How wide is the energy gap in ErCrO₃? It's about 3.28 eV.

How wide is the energy gap in SiH0.8O0.1Cl0.1? It's about 2.53 eV.

Ba₃In₂Ag₂Se₂O₅ is a semiconductor whose energy gap is 1.44 eV.

What is the energy gap of Pr₂TeO₆? It is 3.7 eV.

Another example is LiIn(IO₃)₄, with an energy gap of approximately 4.27 eV.

The energy gap in Lu₃NbO₇ amounts to around 3.8 eV.